Table 7. Band gap of some solids
Material	Eg (eV)
B4Rh4Sm	0
Pb0.83Sn0.17Se	0.11